Ru2UZn20 is a metallic conductor, and has no band gap.

Cu1.92Zn0.98Ge0.18Si0.85Se4 exhibits a band gap of 1.95 eV.

Zinc disulfide (ZnS2) is a semiconductor with a band gap of 2.7 eV.

The band gap in ZnYb2S4 amounts to 2.5 eV.

The accepted value for the band gap of CsZnHoTe3 is 2.12 eV.

LaZn11 has no band gap: it is a metal.